Cu2CdGeS4 is characterized by a gap of 2.05 eV.

CdEr2S4 exhibits a gap of 1.8 eV.

Ag2CdSiS4 is known to have a gap of 2.56 eV.

Li2CdSnSe4 possesses a gap of 2.2 eV.

How wide is the gap in Pb0.1Cd0.9I2? It's about 2.96 eV.

CdSb exhibits a gap of approximately 0.45 eV.